C₁₈H₄₂Bi₂I₉N₃ is a semiconductor whose band gap is 2.02 eV. SrCaTa₂(NO₂)₂ is a semiconductor with a band gap of around 2.35 eV. SrMg₃SiN₄ has a 3.9 eV band gap. CaMg₂N₂ is a wide-gap material with a band gap of approximately 3.2 eV.